Cu2MgSiS4 is characterized by an energy gap of 3.2 eV.

Going from magnesium phosphide to cesium magnesium iodide, the energy gap rises from 1.6 eV to 4.8 eV.

Going from dimagnesium germanide to magnesium germanium phosphide, the energy gap rises from 0.54 eV to 2.0 eV.

MgZn5 is a metal (E_g = 0 eV).

AgMg has an energy gap of 0 eV. It is a metal.

For Mg2Ge0.8Si0.2, E_g = 0.71 eV.

The accepted value for the energy gap of magnesium silver antimonide (MgAgSb) is around 0.16 eV.

Al2Mg3 is a metal, with no energy gap.